Table 8. Band gap of some solids
Material	Eg (eV)
ZrNb₆	0
zirconium nickel tin	0.46
Zr₃Al₂	0
ZrSnS₃	1.16